Bi₄Ti₃O₁₂
Band gap: 3.1 eV

BiRhO₃
Band gap: 1.3 eV

GdPdBi
Band gap: 0.08 eV

HgBi₂S₄
Band gap: 1.41 eV